According to lab measurements, Zr6Al2Fe (P-62m) has a unit cell of a = 7.921 Å, c = 3.36 Å, 20.29 Å³ per atom.
In the laboratory, CsCd(NO2)3 (R3, powder, 295 K) shows a unit cell of c = 9.417 Å.
In the laboratory, LiCdVF6 (P-31c, powder) shows a unit cell of a = 5.13 Å, c = 9.52 Å.
In the laboratory, C9H4S3 (P21/c, 113 K) shows a unit cell of 12.50 Å³ per atom.
According to lab measurements, Y2MnCoO6 (P21/c, powder, 295 K) has a unit cell of a = 5.233 Å, b = 5.593 Å.
In the laboratory, NaBe2BO3F2 (C2) shows a unit cell of 10.66 Å³ per atom.
According to lab measurements, SnHC2O3 (C2/m) has a unit cell of 12.73 Å³ per atom.
In the laboratory, Mn3InN (Pm-3m, 295 K) shows a unit cell of a = 4.029 Å.